GdBi2ClO4 exhibits a gap of approximately 2.34 eV.

V3O5 and BaFe2(PO4)2 have gaps of 0.62 and 1.5 eV, respectively.

The gap in Bi2BrIO2 amounts to around 1.86 eV.

CaLa2Ti3O10 has a gap of approximately 3.4 eV.

The valence and conduction bands of Li2GeO3 are separated by approximately 6.0 eV.

The valence and conduction bands of (Al0.17Ga0.83)2O3 are separated by approximately 4.98 eV.

YInO3's gap is 3.8 eV.

Ca2FeClO3 is characterized by a gap of about 2.19 eV.

CeScO3's gap is 2.91 eV.